[measured] Ni (Fm-3m, face-centred cubic): stacking fault energy of fcc Ni, quoted from earlier experiment: value = 120 mJ/m^2